Measured properties

| formula | electrode voltage [V], lab-measured |
|---|---|
| LiMnPO4 (Pnma, from open-circuit voltage curves, on a polycrystal, for Li) | 4.1 |
| LiCoO2 (R-3m, roughly, from Li₀.₉₅CoO₂ to Li₀.₇₅CoO₂, at room temperature, by cyclic voltammetry, on a polycrystalline film, for Li) | 3.9 |
| Li3Bi (Fm-3m, between LiBi and Li₃Bi, on lithiation, at 393 K, from charge–discharge curves, on a ball-milled composite, for Li) | 0.78 |